Table 3. Band-gap energy of some solids
Material	Eg (eV)
WS2	1.35
Na2SrSiS4	3.87
PdSSe	0.65
GeS	1.65
BaHf0.176Zr0.824S3	1.88
Cu2ZnSiS4	3.04